By experiment, one obtains for RuB2 (Pmmn) a unit cell of b = 4.64 Å.
Measurements on Nd2Zn17 (R-3m) yield a unit cell of a = 9.05 Å, c = 13.23 Å, 16.5 Å³ per atom.
Measurements on AgH4C2SN2 (P-1, 293 K) yield a unit cell of 12.2 Å³ per atom.
Measurements on MnC6O2N8H12 (C2/c, 99 K) yield a unit cell of 10.1 Å³ per atom.
Measurements on LuInPd (P-62m, powder) yield a unit cell of a = 7.62 Å, c = 3.69 Å.
Measurements on Ni1.9Mg0.1GeO4 (Fd-3m) yield a unit cell of a = 8.22 Å.
Measurements on MgIr2 (P63/mmc) yield a unit cell of a = 5.17 Å, c = 8.38 Å, 16.2 Å³ per atom.
Measurements on Cs2CoO3 (Cmce) yield a unit cell of a = 6.01 Å, c = 13.76 Å.
By experiment, one obtains for U2Ni12As7 (P-6) a unit cell of a = 9.38 Å, c = 3.84 Å, 13.9 Å³ per atom.
Measurements on EuHSO5 (P21/c, 90 K) yield a unit cell of 11.0 Å³ per atom.
By experiment, one obtains for SrSi (Cmcm) a unit cell of a = 4.83 Å, b = 11.33 Å, c = 4.04 Å, 27.6 Å³ per atom.
By experiment, one obtains for U2Ru2Sn (P4/mbm) a unit cell of a = 7.48 Å.
By experiment, one obtains for Ni3Ge (Pm-3m, polycrystal) a unit cell of a = 3.57 Å.
Measurements on CaFe(GeO3)2 (C2/c, powder, 295 K) yield a unit cell of a = 10.18 Å, b = 9.05 Å, c = 5.43 Å.
Measurements on C7H6N2O5 (Cc) yield a unit cell of 10.4 Å³ per atom.
By experiment, one obtains for ZrCl3 (P63/mcm) a unit cell of a = 6.38 Å, c = 6.14 Å.
By experiment, one obtains for ReH4NO4 (I41/a, 80 K) a unit cell of a = 6 Å, c = 12.41 Å, 11.2 Å³ per atom.
Measurements on K2ScSi2O6F (P42/mnm, 293 K) yield a unit cell of a = 8.98 Å, c = 8.26 Å, 13.9 Å³ per atom.
Measurements on Cs2NaCeCl6 (Fm-3m, powder) yield a unit cell of a = 10.95 Å.
By experiment, one obtains for UOF4 (R3m) a unit cell of a = 13.1 Å, c = 5.66 Å, 15.6 Å³ per atom.
By experiment, one obtains for C9H3Cl2NO2S (C2/c, 120 K) a unit cell of a = 18.03 Å.
By experiment, one obtains for BaCu3O4 (Cmmm) a unit cell of a = 5.5 Å, b = 10.98 Å.
Measurements on Ba4Zr3S10 (Fmmm, 298 K) yield a unit cell of a = 7.03 Å, b = 7.06 Å, c = 35.54 Å.
Measurements on Ce3Tl (Pm-3m) yield a unit cell of a = 5.01 Å, 31.5 Å³ per atom.